CuTe2Br has a bandgap of 1.2 eV.

What is the bandgap of ZrGeTe? It has none, as it is a metal.

The bandgap is 4.96 eV in Mg3Pb3TeP2O14, against 0.18 eV in SnTe.

The accepted value for the bandgap of Cd0.908Zn0.092Te is around 1.56 eV.

What is the bandgap of Li2GeTeO6? It is around 4.65 eV.

What is the bandgap of NbTe2? It has none, as it is a metal.

IrTe2 is a metallic conductor, and has no bandgap.

For MgZn3Te4, E_g = 2.4 eV.

Pu2TeO2 has a 0.65 eV bandgap.